Band gap
- dithulium trisulfide (Tm₂S₃): 2.43 eV
- aluminium sulphide: 4.1 eV
- AgMo₆S₈: 0 eV
- Sr₂FeGe₂S₆O: 2.24 eV
- Pb2.8SBr1.8I1.9: 2.29 eV
- In₄S₅: 0.9 eV
- AgIn₅S₈: 1.8 eV
- Pb₁₉As₂₆S₅₈: 1.59 eV
- Pb₉Sb₂₂S₄₂: 1.48 eV
- Ag₃SI (β): 1.11 eV